Experimental results

compound, source, unit cell
NaAgN2O4 (Fdd2), lab-measured, "a = 7.913 Å, b = 10.857 Å, c = 10.721 Å, 14.39 Å³ per atom"
"Sc2InNi2 (P4/mbm, powder)", lab-measured, "a = 7.168 Å, c = 3.332 Å"
"CdHg4Te5 (F-43m, 300 K)", lab-measured, a = 6.465 Å
"H5C2NO (Pnma, 293 K)", lab-measured, "a = 10.051 Å, b = 9.213 Å, c = 7.795 Å, 10.03 Å³ per atom"